Some typical values of the bandgap are 0.61 eV for InAs0.76P0.24 and 0.72 eV for Hg3In2Te6.